Forbidden gap
- Na2ZnGe2S6: 3.25 eV
- SrGeOSe2: 3.16 eV
- manganese monogermanide: 0 eV
- Ge38Sb8I8: 1.16 eV